La2PbSe4 is characterized by a gap of around 1.26 eV.

How wide is the gap in Ba2PbO4? It's around 1.7 eV.

What is the gap of Tl4PbSe3? It is about 0.34 eV.

PbTl2 has a gap of 0 eV. It is a metal.